Table 1. Band gap of some solids
Material	E_g (eV)
RuPAs	0.8
arsenic triiodide (AsI₃)	2.08
Ga0.5In0.5As	0.72
NaSnAsS₄	2.17
iridium diarsenide (IrAs₂)	1.0
zinc diarsenide	0.92